NaSc(SeO3)2
Band gap: 5.5 eV

Na3InP2
Band gap: 1.37 eV

Na6CdS4
Band gap: 2.92 eV

Na2KSb
Band gap: 1.0 eV

Na3In2P3
Band gap: 1.27 eV

sodium β-alumina (NaAl11O17)
Band gap: 6.0 eV